Some typical values of the band gap are 3.1 eV for cesium molybdenyl iodate, 3.32 eV for Cs2SnI0.43Cl5.57, 2.7 eV for mercury(II) bromide iodide, 1.11 eV for Ag3SI (β), 2.94 eV for RbPb2Br4I and 1.2 eV for CuTe2I.